The band gap of LuN is 1.6 eV.

What is the band gap of LaNi₂AsN? It has none, as it is a metal.

Y₃Si₅N₉O has a wider band gap (4.0 eV) than LaWN₃ (1.2 eV).

The valence and conduction bands of Zn₃WN₄ are separated by around 4.0 eV.

Ca₂Si₅N₈ is a wide-gap material with a band gap of approximately 4.96 eV.

Ni(CN)₂ (Eg = 2.0 eV) is a semiconductor.

Eg(Sr₃BiN) = 0.89 eV.

How wide is the band gap in RbTaN₂? It's 2.5 eV.

CaMg1.42Zn0.58N2 has a band gap of around 2.8 eV.